Experimental results

| formula | field gradient asymmetry, lab-measured |
|---|---|
| SrZrO3 (Pnma, by nuclear magnetic resonance, for Sr) | 0.62 |
| LaOs4Sb12 (Im-3, at 4.2 K, by nuclear quadrupole resonance, on a powder, for Sb) | 0.45 |